[measured] TiO2 (P42/mnm, at 589 nm, along c): refractive index = 2.9
[measured] Mg2GeO4 (Pnma, powder, at 589 nm, least principal value): refractive index = 1.698
[measured] Na6Mg2C4O16S (Fd-3, at 589 nm): refractive index = 1.508
[measured] NaSbO3 (R-3, at 589 nm, along c): refractive index = 1.631
[measured] Mg0.9952Cr0.0048MoO4 (C2/m, at 956 nm, middle principal value): refractive index = 1.787
[measured] LiInS2 (Pna21, at 10600 nm, greatest principal value, 293 K): refractive index = 2.0595
[measured] LiLu0.995Ho0.005F4 (I41/a, at 543 nm, in the basal plane): refractive index = 1.464
[measured] SnPS3 (Pc, at 633 nm, least principal value): refractive index = 2.9309
[measured] NH5CO3 (Pccn, powder, at 589 nm, middle principal value): refractive index = 1.535
[measured] SiO2 (P42/mnm, at 589 nm, in the basal plane): refractive index = 1.799
[measured] Al0.507Ga0.493N (P63mc, at 632.8 nm, wurtzite (hexagonal), along c): refractive index = 2.254
[measured] KBrO3 (R3m, powder, at 589 nm, in the basal plane): refractive index = 1.678
[measured] H2S (Pbcm, film, at 670 nm, 80 K): refractive index = 1.633
[measured] Na2SO4 (Fddd, at 589 nm, middle principal value): refractive index = 1.477
[measured] KAuC2N2 (R-3, powder, at 589 nm, in the basal plane): refractive index = 1.602
[measured] AlPO4 (P3221, at 589 nm, along c): refractive index = 1.529